The valence and conduction bands of IrAsSb are separated by 0.4 eV.

LaFe4As12 is a metal ($E_g$ = 0 eV).

Going from In0.821Ga0.179As to AsSBr, the band gap rises from 0.54 eV to 2.5 eV.

Th3As4 has a 0.43 eV band gap.

OsAs2 has a band gap of 0.9 eV.

Ar has a 14.2 eV band gap.

What is the band gap of Am? It has none, as it is a metal.

BaAlBO3F2 possesses a band gap of around 7.52 eV.

The valence and conduction bands of AlAs are separated by 2.16 eV.